The accepted value for the band gap of PbClF is 5.2 eV.

Bi2Pb has a band gap of 0 eV. It is a metal.

Consider PbBi2O6, which has a band gap of approximately 1.92 eV.

Pb2GeSe4 has a 1.42 eV band gap.